Reported measurements

Ta (Im-3m): Enthalpy of mixing of the equiatomic bcc Ta-Mo solid solution (50 at% Mo) from pure bcc Ta and Mo, per atom; negative means that mixing releases heat | measured | value -114 meV/atom
Co (Fm-3m, film, (111) face): Surface (1/thickness) term K2S of the second-order uniaxial magnetic anisotropy of uncapped Co(111) films on Cu(111), 2 to 6 monolayers thick, at reduced temperature T/Tc = 0.2; vacuum surface and Cu interface not separated; negative favours in-plane magnetisation | measured | value -0.16 meV/atom
Au (Fm-3m, 720 K): Mixing enthalpy of the disordered fcc solid solution of 25 at.% Cu in Au at 720 K, per atom of alloy, relative to pure solid Au and Cu; negative means that mixing is exothermic | measured | value -31 meV/atom